The energy gap in nickel bromide (NiBr2) amounts to 3.5 eV. Mercuric bromoiodide (HgIBr) has an energy gap of about 2.7 eV. CsPbBr0.6Cl2.4 is a semiconductor. Its energy gap is about 2.79 eV. The energy gap of LaBrC is 0 eV, as it is metallic.